Experimental results

[measured] VO (Fm-3m): unit cell = a = 4.12 Å, 8.74 Å³ per atom
[measured] K4FeH6C6N6O3 (Cc, 193 K): unit cell = 14.10 Å³ per atom
[measured] C12H14BiBr5N2 (P21, 293 K): unit cell = 14.14 Å³ per atom
[measured] Cs3MnCl5 (I4/mcm, 298 K): unit cell = a = 9.175 Å, c = 14.883 Å
[measured] RbZn2BCl2O3 (R32, 293 K): unit cell = a = 4.961 Å, c = 27.221 Å
[measured] Bi3.95Pb0.05Te2.96Se0.02S0.02 (R-3m): unit cell = a = 4.43 Å, c = 41.834 Å
[measured] LiFeW2O8 (C2/c, 293 K): unit cell = 10.83 Å³ per atom
[measured] Rb2Cr3O10 (Pbca): unit cell = a = 9.36 Å, b = 19.04 Å, c = 11.52 Å, 17.11 Å³ per atom
[measured] KSrScSi2O7 (P21/c): unit cell = 13.09 Å³ per atom
[measured] KNO3 (R3m): unit cell = a = 5.487 Å, c = 9.156 Å, 15.92 Å³ per atom
[measured] C5H4NO (C2/c, 294 K): unit cell = 9.30 Å³ per atom
[measured] KAuO2 (Pmmm): unit cell = a = 3.005 Å, b = 3.585 Å, c = 5.849 Å, 15.75 Å³ per atom